Measured properties

As measured, ZrB2 (P6/mmm, 300 K) is found to have a Young's modulus of 526 GPa.
LiMn2O4 (Fd-3m) was studied experimentally, and its Young's modulus equals 95.73 GPa.
As measured, Fe3.51Ge0.49N0.95 (I4/mcm) is found to have a Young's modulus of 204 GPa.